Reported measurements

[lab-measured] GaSb (F-43m, 298 K): formation enthalpy = -45.91 kJ/mol
[lab-measured] NdCoO2.985 (Pnma, 298 K): formation enthalpy = -1241 kJ/mol
[lab-measured] CuSbSe2 (Pnma, powder, 298 K): formation enthalpy = -98.49 kJ/mol
[lab-measured] KFe(SO4)2 (C2/m, powder, 298 K): formation enthalpy = -2042 kJ/mol
[lab-measured] Rb2TiCl6 (Fm-3m, powder, 298.15 K): formation enthalpy = -1778 kJ/mol
[lab-measured] TiCl3 (R-3, powder, 298.15 K): formation enthalpy = -721.3 kJ/mol
[lab-measured] Ni7Hf2 (C2/m, 298 K): formation enthalpy = -396.9 kJ/mol
[lab-measured] CuAsO5.5H4 (P-1, powder, triclinic pushcharovskite, 298.15 K): formation enthalpy = -1250 kJ/mol
[lab-measured] Ir4(CO)12 (P3, 298 K): formation enthalpy = -1820 kJ/mol
[lab-measured] BrEu3O4 (Cmcm, give or take 0.028, at 298 K, from vapour pressures by Knudsen effusion): formation enthalpy = -2500 kJ/mol
[lab-measured] GdCl3 (P63/m, powder): formation enthalpy = -1010 kJ/mol
[lab-measured] FeGa3 (P42/mnm, powder, 298 K): formation enthalpy = -99.2 kJ/mol
[lab-measured] CoS2 (Pa-3): formation enthalpy = -153 kJ/mol
[lab-measured] BaSeO3 (P21/m): formation enthalpy = -1041 kJ/mol
[lab-measured] As2Se3 (P21/c, powder, 298.15 K): formation enthalpy = -86.11 kJ/mol
[lab-measured] NbCr2 (Fd-3m): formation enthalpy = -8.701 kJ/mol